MgMoO4 possesses a band gap of around 4.97 eV. Another example is LaMnO3, with a band gap of around 1.1 eV. Mn3P is metallic, so its band gap is 0 eV. The conduction band of Li2MnO3 lies 2.17 eV above its valence band.